Band gap
- Mg2NiH4: 1.68 eV
- DyNiSb: 0.13 eV